## CaMg2As2 (P-3m1, CaAl2Si2 type, trigonal)
Experimental results
unit cell: a = 4.34 Å, c = 7.13 Å

## HfGa2 (I41/amd, polycrystal)
Experimental results
unit cell: a = 4.041 Å, c = 25.438 Å

## RbAlF4 (Pmmn)
Experimental results
unit cell: a = 7.225 Å, b = 7.229 Å, c = 6.262 Å, 13.63 Å³ per atom

## PbZrO3 (Pbam, powder, orthorhombic antiferroelectric perovskite, Pbam setting, 300 K)
Experimental results
unit cell: a = 5.884 Å, b = 11.786 Å, c = 8.228 Å

## TiC0.97 (Fm-3m, ceramic, rocksalt (B1), 300 K)
Experimental results
unit cell: a = 4.33 Å

## Ag2PS3 (P21/c)
Experimental results
unit cell: 20.92 Å³ per atom

## Bi2Te3 (R-3m)
Experimental results
unit cell: a = 4.395 Å, c = 30.44 Å, 33.95 Å³ per atom

## Ti3AlCN (P63/mmc, powder)
Experimental results
unit cell: a = 3.044 Å, c = 18.4 Å

## EuAu4.8Cd1.2 (I4/mmm)
Experimental results
unit cell: a = 7.166 Å, c = 5.459 Å

## C10H15N3O8 (P1, 291 K)
Experimental results
unit cell: 8.78 Å³ per atom

## SrY2O4 (Pnma, powder)
Experimental results
unit cell: c = 11.901 Å

## C16H8Br2N2O2 (P21/c, 298 K)
Experimental results
unit cell: a = 13.794 Å, b = 4.462 Å, c = 11.963 Å